Laboratory data

- BN (P63/mmc, hexagonal, in the basal plane): electronic permittivity (experimental) 4.87
- GaAs (F-43m): electronic permittivity (experimental) 10.58
- Pb0.66Sn0.34Se (Fm-3m, 300 K): electronic permittivity (experimental) 26.5
- TbMnO3 (Pnma, along b): electronic permittivity (experimental) 5.7
- SnS (Pnma, along c, 300 K): electronic permittivity (experimental) 14
- LiGaO2 (Pna21, along a): electronic permittivity (experimental) 3.05
- Mn7BiO12 (Cm, polycrystal, 300 K): electronic permittivity (experimental) 6.8
- LiBr (Fm-3m): electronic permittivity (experimental) 3.17